Reported measurements

| composition | unit cell, measured |
|---|---|
| Eu5Sn2As6 (Pbam, 150 K) | a = 12.281 Å, b = 13.941 Å, c = 4.203 Å, 27.68 Å³ per atom |
| GeBi2O5 (Pnma) | a = 10.82 Å, b = 3.788 Å, c = 10.758 Å, 13.78 Å³ per atom |